BaIn2P2 (P21/m, 90 K) | experimental | unit cell 26.92 Å³ per atom
ZrCo0.9Ir0.1Sb (F-43m, 295 K) | experimental | unit cell a = 6.096 Å
CoTe2 (Pa-3, powder) | experimental | unit cell a = 6.32 Å
NaC3O2N7H6 (C2/c, 150 K) | experimental | unit cell 10.37 Å³ per atom
C (P63/mmc, monolayer, graphene monolayer (honeycomb)) | experimental | unit cell a = 2.49 Å
Sn4Ir (I41/acd) | experimental | unit cell a = 6.31 Å, c = 22.77 Å, 22.66 Å³ per atom
LiBeH8CNOF4 (P21/c, 293 K) | experimental | unit cell 8.79 Å³ per atom
NbPt2 (Immm) | experimental | unit cell a = 2.801 Å, b = 3.951 Å, c = 8.459 Å, 15.60 Å³ per atom
SmGa2 (P6/mmm) | experimental | unit cell a = 4.235 Å, c = 4.183 Å, 21.66 Å³ per atom
GaFeC5Cl3O5 (Cc, 100 K) | experimental | unit cell 18.81 Å³ per atom
H3C3NO (Pca21, 293 K) | experimental | unit cell a = 15.009 Å, b = 3.818 Å, c = 10.694 Å, 9.58 Å³ per atom
Ca0.3Fe0.7O (Fm-3m) | experimental | unit cell a = 4.439 Å
Ca0.85Sr0.15Co1.88As2 (I4/mmm) | experimental | unit cell a = 3.989 Å, c = 10.477 Å
Al0.912Ge0.108Ni0.98 (Pm-3m) | experimental | unit cell a = 2.887 Å
BiCu3Cr4O12 (Im-3) | experimental | unit cell a = 7.303 Å
KPH2SO3 (Cm, 293 K) | experimental | unit cell a = 6.549 Å, b = 6.317 Å, c = 5.894 Å
HgH6C3N2Cl2 (Fddd, 123 K) | experimental | unit cell a = 7.458 Å, b = 10.811 Å, c = 31.721 Å, 11.42 Å³ per atom
AgC5N6H3 (P21/c, 273 K) | experimental | unit cell 10.72 Å³ per atom
Dy3.27CoMg1.73 (F-43m) | experimental | unit cell a = 13.448 Å
Na2MoH2O3F4 (P212121, 173 K) | experimental | unit cell a = 5.436 Å, b = 5.755 Å, c = 19.143 Å, 12.48 Å³ per atom
Sc0.5Nb0.5Fe2 (P63/mmc, 300 K) | experimental | unit cell a = 4.897 Å, c = 8.004 Å
Cs2KU2Si4O14 (Cmmm, 296 K) | experimental | unit cell a = 8.49 Å, b = 11.689 Å, c = 7.613 Å, 16.42 Å³ per atom
Rb0.8Fe1.6SeS (I4/m, iron-vacancy-ordered 245 phase, 300 K) | experimental | unit cell a = 8.623 Å, c = 14.352 Å
C13H18N2O7 (P1) | experimental | unit cell 9.02 Å³ per atom
VN (Fm-3m, powder) | experimental | unit cell a = 4.136 Å
Y2BaCuO5 (Pnma, powder, orthorhombic Pnma, Pnma setting, 298 K) | experimental | unit cell b = 5.661 Å, c = 7.135 Å
CeIO (P4/nmm) | experimental | unit cell a = 4.098 Å, c = 9.157 Å
BH5C5BrNO2 (P21/c, 293 K) | experimental | unit cell 11.87 Å³ per atom
C15H18S2 (P-1, 293 K) | experimental | unit cell 9.75 Å³ per atom
Ca2FeClO3 (P4/nmm) | experimental | unit cell a = 3.848 Å, c = 13.65 Å, 14.44 Å³ per atom
Fe4Nb2O9 (P-3c1, powder, trigonal, corundum-derived, 300 K) | experimental | unit cell a = 5.232 Å, c = 14.226 Å
Zr0.75Co2.25 (Fd-3m) | experimental | unit cell a = 6.86 Å